CeN is a metal, with no energy gap. How wide is the energy gap in C4H4N6O5? It's 2.45 eV. Na2FeH4C5(N2O)3 is a semiconductor with an energy gap of 2.45 eV. Ta0.5Hf0.5N0.5O1.5 has a wider energy gap (2.27 eV) than Ca6As1.01Sb0.99N2 (1.5 eV). The conduction band of Ca2ZnN2 lies approximately 1.6 eV above its valence band.